The band gap of VB2 is 0 eV, as it is metallic. Another example is VO2, with a band gap of 0.65 eV. ScV0.1P0.9O4 is characterized by a band gap of around 4.24 eV. V0.3333TiS2 has a band gap of 0 eV. It is a metal. V11Ge8 is a metal, with no band gap. It takes 2.91 eV to lift an electron across the band gap of Ti0.9375V0.0625O2. The band gap in Lu0.5Tm0.5VO4 amounts to about 3.66 eV. Consider YVO4, which has a band gap of around 3.7 eV. What is the band gap of CrVO4? It is around 2.6 eV. VOCl possesses a band gap of about 2.0 eV.